| Material | E_g (eV) |
|---|---|
| HgEuSnS₄ | 2.14 |
| cesium europium chloride (CsEuCl₃) | 2.91 |
| Eu₂ZnGe₂S₆O | 2.35 |
| LiEuAsS₃ | 2.0 |
| EuAgSeF | 2.11 |
| EuPdIn | 0 |